The band gap of GdSF is 2.53 eV. With a band gap of 1.71 eV, Y6Ge2.5S14 is a semiconductor. Rb2Hg6S7 is characterized by a band gap of 1.55 eV. Take the band gap of YbS to be about 1.0 eV.